## PuFe2 (Fd-3m)
Measured results
unit cell: a = 7.19 Å

## Nb2P (Pmma)
Measured results
unit cell: a = 18.08 Å, b = 3.42 Å, c = 13.86 Å, 15.9 Å³ per atom

## EuGa2 (Imma, 293 K)
Measured results
unit cell: a = 4.65 Å, b = 7.63 Å, c = 7.64 Å, 22.5 Å³ per atom

## I (Cmce, 293 K)
Measured results
unit cell: a = 7.26 Å, b = 4.78 Å, c = 9.82 Å

## ScCuO2 (P63/mmc, 200 K)
Measured results
unit cell: a = 3.22 Å, c = 11.4 Å, 12.8 Å³ per atom